EuSe2 (I4/mcm, tetragonal, 273 K) | measured | unit cell a = 6.396 Å, c = 7.859 Å
AgH5C3S2O (P21/c, 100 K) | measured | unit cell 12.36 Å³ per atom
Ta1.1Fe0.9P (Pnma) | measured | unit cell a = 6.118 Å, b = 3.576 Å, c = 6.976 Å
CoMn2TeO6 (R-3, rhombohedral Mn3TeO6 type, hexagonal setting, 300 K) | measured | unit cell a = 8.796 Å, c = 10.628 Å
NaYbO2 (R-3m, 296 K) | measured | unit cell a = 3.351 Å, c = 16.523 Å
SiMo3 (Pm-3n) | measured | unit cell a = 4.893 Å, 14.64 Å³ per atom
C2H2O (P-1, 298 K) | measured | unit cell 9.67 Å³ per atom
Ru7B3 (P63mc, ceramic, hexagonal Ru7B3, 300 K) | measured | unit cell a = 7.463 Å, c = 4.714 Å
LuAlO3 (Pnma) | measured | unit cell b = 7.305 Å
VP3O9 (Cc) | measured | unit cell 12.14 Å³ per atom
Cr3(PO4)2 (P21/c) | measured | unit cell a = 4.964 Å
YbIr2 (Fd-3m) | measured | unit cell a = 7.477 Å, 17.42 Å³ per atom